Some typical values of the gap are 2.89 eV for NaInS1.5Se0.5 and 4.64 eV for Ba2In2Si3O10S.